Pb₂MoO₅
Band gap: 4.25 eV

UO₃
Band gap: 2.3 eV

Lu0.5Tm0.5VO4
Band gap: 3.66 eV

La₂TeO₆
Band gap: 4.3 eV

V₃O₅
Band gap: 0.62 eV

Mg(SbO₃)₂
Band gap: 4.05 eV

BiSnSbO₆
Band gap: 2.83 eV

Sr₂Sb₂O₇
Band gap: 4.0 eV

Fe(IO₃)₃
Band gap: 2.1 eV

Sr₂CdTeO₆
Band gap: 3.8 eV